For ZnFe4CoO8, Eg = 1.31 eV.

Cobalt monogermanide has no energy gap: it is a metal.

The energy gap of cobalt antimony sulfide (CoSbS) is around 0.69 eV.

What is the energy gap of ThGa4Co? It has none, as it is a metal.

What is the energy gap of CeCoSi? It has none, as it is a metal.

CeCoIn5 is metallic, so its energy gap is 0 eV.

What is the energy gap of TbCo9Si4? It has none, as it is a metal.

Cobalt iodate (Co(IO3)2) is a wide-gap material whose energy gap is 3.7 eV.

For vanadium oxymonochloride (VOCl), the energy gap is around 2.0 eV.

For Hg3S2Cl2, Eg = 2.56 eV.